$E_g$(Hg0.85Mn0.15Se) = 0.41 eV. ScGa₃ is a metal ($E_g$ = 0 eV). The band gap in Sr₃Sc₂Cu₂S₂O₅ amounts to about 3.14 eV. What is the band gap of B₂OsSc? It has none, as it is a metal. Consider Gd1.05Sc0.95Se3, which has a band gap of 1.2 eV. ScCuCa0.05O2 has a band gap of 3.93 eV.